BiRh
Band gap: 0 eV

BaBiTe3
Band gap: 0.26 eV

Zr3Bi
Band gap: 0 eV

Tl3Bi3(PS4)4
Band gap: 1.88 eV

CsBi4Te6
Band gap: 0.1 eV

Cs3Bi2Cl9
Band gap: 3.28 eV